Consider Gd₂SeO₂, which has a band gap of around 3.6 eV. How wide is the band gap in GdSF? It's 2.53 eV. E_g(GdBrH₂) = 2.66 eV. Take the band gap of GdBi₂ClO₄ to be 2.34 eV.